Band gap
- UFe2Si2: 0 eV
- Si4P4Ru: 1.9 eV
- Y4Si3S12: 2.5 eV
- Na8Si46: 0 eV
- pentavanadium trisilicide (V5Si3): 0 eV
- distrontium magnesium disilicate (Sr2MgSi2O7): 7.0 eV
- Ba0.928Ca0.072Si2: 1.17 eV
- Cu2Sn0.5Si0.5S3: 1.4 eV
- SiSbTe3: 0.6 eV
- osmium sesquisilicide (Os2Si3): 2.3 eV